{"formula": "Rb2TbF6 (C2/c)", "source": "experimental", "unit cell": "16.2 Å³ per atom"}